Values from experiment

Q: What unit cell has been measured for MnGeO3 (Pbca)?
A: a = 5.44 Å, b = 19.25 Å, c = 9.23 Å, 12.1 Å³ per atom.

Q: What unit cell has been measured for ThSe (Fm-3m)?
A: a = 5.86 Å, 25.2 Å³ per atom.